formula	unit cell (experimental)
Gd2Rh3Al9 (Cmcm, 293 K)	a = 13.05 Å, b = 7.65 Å, c = 9.51 Å
KCuMnS2 (I4/mmm, 110 K)	a = 3.94 Å, c = 13.24 Å
Li3VO4 (Pmn21)	a = 6.33 Å, b = 5.45 Å, c = 4.95 Å, 10.7 Å³ per atom
C8H6N4OS (P-1, 293 K)	11.2 Å³ per atom
SrHF (Fm-3m, powder, fluorite-type, H/F disordered)	a = 5.83 Å
Rb3TaO8 (I-42m, powder)	a = 7.05 Å, c = 8.05 Å
Zr4Pd2O (Fd-3m)	a = 12.45 Å, 17.2 Å³ per atom
ScMnGe (P-62m)	c = 3.95 Å
MgH8Cl2O12 (C2, 348 K)	11.0 Å³ per atom
Y2NiMnO6 (P21/c, powder, 300 K)	a = 5.23 Å, b = 5.56 Å
TiCdO3 (Pnma, powder, 295 K)	a = 5.42 Å, b = 7.62 Å, c = 5.31 Å
C7H20N3I3 (R3, ferroelectric trigonal perovskite)	a = 7.26 Å
Gd2S3 (Pnma, 293 K)	a = 7.34 Å, b = 3.93 Å, c = 15.28 Å, 22.1 Å³ per atom
BaCo2P2O8 (P21/c, 293 K)	14.3 Å³ per atom
LaSiO3F (P-62c)	a = 7.08 Å, c = 10.89 Å, 13.1 Å³ per atom
USbAs (P4/nmm)	a = 4.15 Å, c = 8.46 Å, 24.3 Å³ per atom